FeAgO₂
Band gap: 1.82 eV

FeP₂
Band gap: 0.37 eV

Ga0.877In0.123As0.112Sb0.888
Band gap: 0.58 eV

CuIn0.88Ga0.12Se2
Band gap: 1.02 eV